| Compound | Band gap (eV) |
|---|---|
| Mn4Ta2O9 | 3.5 |
| PrMnO3 | 1.0 |
| EuMn2P2 | 0.68 |
| manganese disulphide | 2.0 |